Laboratory data

In the laboratory, H5C4SN3 (P-1, 113 K) shows a unit cell of 10.78 Å³ per atom.
In the laboratory, AlP3N3Cl9 (Pmn21, 100 K) shows a unit cell of a = 11.992 Å, b = 11.713 Å, c = 10.773 Å, 23.64 Å³ per atom.
In the laboratory, C5H7O3N3 (P21/c, 120 K) shows a unit cell of 9.51 Å³ per atom.
In the laboratory, Cu2H3ClO3 (P21/m) shows a unit cell of 10.92 Å³ per atom.
According to lab measurements, Mn3Al2Si3O12 (Ia-3d, 293 K) has a unit cell of a = 11.63 Å, 9.83 Å³ per atom.
According to lab measurements, YBaCuFeO5 (P4/mmm, tetragonal layered double perovskite, 300 K) has a unit cell of a = 3.872 Å, c = 7.657 Å.
According to lab measurements, Ni0.7Mn0.3Al (Pm-3m) has a unit cell of a = 2.906 Å.
In the laboratory, ScRhGe (Pnma, powder) shows a unit cell of c = 7.404 Å.
In the laboratory, Fe3C (Pnma, 300 K) shows a unit cell of a = 5.084 Å, b = 6.756 Å, c = 4.517 Å, 9.70 Å³ per atom.
In the laboratory, Sm0.104Zr1.896Sb (I4/mmm) shows a unit cell of a = 4.132 Å, c = 15.842 Å.
According to lab measurements, CuBi0.5Sb0.5S2 (Pnma) has a unit cell of a = 6.066 Å, b = 3.852 Å, c = 14.526 Å.
In the laboratory, LuB2C (Pbam) shows a unit cell of b = 6.734 Å.
In the laboratory, Sb3Rh (Im-3) shows a unit cell of a = 9.232 Å, 24.59 Å³ per atom.
According to lab measurements, NaFe(WO4)2 (P2/c) has a unit cell of a = 9.88 Å, b = 5.72 Å, c = 4.94 Å.
According to lab measurements, MgSiO3 (Pbca) has a unit cell of a = 5.181 Å, b = 18.251 Å, c = 8.814 Å, 10.42 Å³ per atom.
According to lab measurements, AgCrSe2 (R3m, hexagonal delafossite-type, polar R3m) has a unit cell of a = 3.68 Å, c = 21.225 Å.